Mg₂GeSe₄ has a gap of around 2.02 eV. LaMg₂ is a metallic conductor, and has no gap. Mg0.375Mn0.625GeN2 has a 2.7 eV gap. Cesium magnesium triiodide (CsMgI₃) has a gap of about 4.8 eV.